| Crystal | Energy gap (eV) |
|---|---|
| PbSb2S4 | 1.13 |
| Pb2Rh | 0 |
| Pb2Nb2Se4O15 | 3.15 |
| PbSe0.5Te0.5 | 0.3 |
| SnPbO3 | 2.8 |
| CsPb2Cl5 | 4.27 |
| PbS | 0.41 |
| RbPb2Cl5 | 4.83 |
| CsPb2Cl0.93Br4.07 | 3.88 |
| Pb5S2I6 | 1.8 |